Table 7. Bandgap of some solids
Material	Eg (eV)
Lu0.5Yb0.5VO4	3.66
CsYbZnS₃	2.61
zinc selenide (ZnSe)	2.7
ZnS0.5Te0.5	2.36